Some typical values of the band gap are 3.52 eV for strontium orthotitanate (Sr2TiO4) and 3.6 eV for K2La2Ti3O10.